The bandgap is 3.6 eV in strontium magnesium tungstate (Sr₂MgWO₆), against 3.46 eV in Na0.5Bi2.5Nb2O9.